Laboratory data

By experiment, one obtains for Co8.475Fe0.525S8 (Fm-3m) a unit cell of a = 9.939 Å.